{"formula": "HoFe10Mo2 (I4/mmm, 5 K)", "source": "lab-measured", "saturation moment per atom [μB]": 0.2846}
{"formula": "YCo4B (P6/mmm, 4.2 K)", "source": "lab-measured", "saturation moment per atom [μB]": 0.47}
{"formula": "Mn0.30Fe2.70O4 (Fd-3m, nanostructure, 5 K)", "source": "lab-measured", "saturation moment per atom [μB]": 0.5974}
{"formula": "Lu2Mn2O7 (Fd-3m, powder, 5 K)", "source": "lab-measured", "saturation moment per atom [μB]": 0.4727}
{"formula": "Gd2.96Fe4.68O11.5 (Ia-3d, 5 K)", "source": "lab-measured", "saturation moment per atom [μB]": 0.8052}
{"formula": "FeCo2Si (Fm-3m, 1.8 K)", "source": "lab-measured", "saturation moment per atom [μB]": 1.48}
{"formula": "Fe2NiSi (F-43m, inverse Heusler, Hg2CuTi type)", "source": "lab-measured", "saturation moment per atom [μB]": 1.025}
{"formula": "Co2MnGa (Fm-3m, L21 full Heusler)", "source": "lab-measured", "saturation moment per atom [μB]": 1}